For Cu2WS4, the gap is 2.1 eV.

For Bi2W2O9, Eg = 3.0 eV.

Bi2Mo0.94W0.06O6 is a semiconductor whose gap is around 2.56 eV.

WP has no gap: it is a metal.

K3WO3F3 is known to have a gap of 4.3 eV.

C2ReW has a gap of 0 eV. It is a metal.

The gap of Ba2CoWO6 is around 2.46 eV.

The gap of W2B is 0 eV, as it is metallic.

La3WO6Cl3 exhibits a gap of 3.84 eV.

Eg(ZrW2O8) = 4.0 eV.